Table 8. Forbidden gap of some solids
Material	Eg (eV)
EuPd₂Sb₂	0
Cu₂EuGeSe₄	1.74
EuSe	1.8
Cu₂EuGeS₄	2.32